{"formula": "UCoGe (Pnma, of the U moments, by electrical resistivity, on a single crystal, for U)", "source": "measured", "Curie temperature [K]": 2.8}